The accepted value for the energy gap of Cu2BaGeS4 is around 2.49 eV.

The energy gap of iron monogermanide (FeGe) is 0 eV, as it is metallic.

Another example is CsSmGeSe4, with an energy gap of about 2.2 eV.

For SrGeOS2, the energy gap is around 3.9 eV.